Ba0.4Sr0.6Nb2O6 is a wide-gap material whose band gap is 3.35 eV.

SrIBr has a band gap of around 5.7 eV.

SrCu2Sb2 has a band gap of 0 eV. It is a metal.

The band gap of Sr3GeOS4 is 4.1 eV.

Sr2Ta2O7 has a wider band gap (4.6 eV) than Sr2ScO3CuS (3.17 eV).